Sr18Ge9O5S31 is characterized by a bandgap of about 3.61 eV.

PbBi2O6 exhibits a bandgap of 1.92 eV.

Ga(IO3)3's bandgap is around 3.94 eV.

The bandgap of AgIn(WO4)2 is 3.12 eV.

BaO possesses a bandgap of 4.0 eV.

How wide is the bandgap in WO3? It's 2.7 eV.